Reported measurements

- CdCO3 (R-3c, powder, 295 K): Mean linear compressibility of the hexagonal c axis, -d(c/c0)/dP, over 0 to 7.6 GPa at room temperature (positive means c shrinks under pressure); first of two runs, with c0 from the recovered sample: value (experimental) 6.51 1e-3 1/GPa
- CdCO3 (R-3c, powder, 295 K): Mean linear compressibility of the hexagonal c axis, -d(c/c0)/dP, from 0 to 7.3 GPa at room temperature (positive means c shrinks under pressure; run 2, c0 taken from the recovered sample): value (experimental) 6.21 1e-3 1/GPa
- Mg2SiO4 (Imma): Mean linear compressibility of the a axis (about 5.70 Å), -(1/a)da/dP, under hydrostatic pressure from 0 to 10.12 GPa; positive means the axis shortens: value (experimental) 1.45 1e-3 1/GPa
- GaCuO2 (R-3m, 3-layer polytype, (hexagonal setting): Linear compressibility of the c axis (hexagonal setting) of delafossite CuGaO2 under hydrostatic pressure, -(1/c)(dc/dP); positive means the axis shortens: value (experimental) 0.75 1e-3 1/GPa
- CoPdO2 (R-3m, 300 K): Linear compressibility of PdCoO2 along the stacking c axis, -(1/c) dc/dP, mean from 0 to 9.9 GPa of hydrostatic pressure at 300 K (positive means that c shrinks): value (experimental) 0.9 1e-3 1/GPa
- Mg2SiO4 (Pnma): Linear compressibility of forsterite along its middle axis (5.98 A; c in Pbnm, b in Pnma): fractional shortening per GPa of hydrostatic pressure, linear fit over 0-17.2 GPa at room temperature; positive means the axis shrinks: value (experimental) 2.101 1e-3 1/GPa
- UGaRu (P-62m, 295 K): Linear compressibility of the a axis of URuGa under hydrostatic pressure (not uniaxial stress), -(1/a) da/dp at zero pressure and room temperature; positive means a shrinks as pressure rises: value (experimental) 1.55 1e-3 1/GPa